compound, source, unit cell
VH6SO8 (P21/c), measured, 9.90 Å³ per atom
"NiGa2S4 (P-3m1, trigonal layered)", measured, "a = 3.627 Å, c = 12.002 Å"
"CsH2PO4 (P21/m, powder, monoclinic, paraelectric room-temperature phase, 300 K)", measured, "a = 7.907 Å, b = 6.388 Å, c = 4.888 Å"
"PH3O4 (P212121, 295 K)", measured, "a = 4.56 Å, b = 8.35 Å, c = 14.133 Å, 8.41 Å³ per atom"